Reported measurements

As measured, C3H7O2N (P-1, give or take 6.4, for a static lattice, without vibrations) is found to have a lattice energy of 84.9 kJ/mol.

As measured, H8C5 (P-421c, give or take 2, with the calculated vibrational share taken off, from the enthalpy of sublimation) is found to have a lattice energy of 71.8 kJ/mol.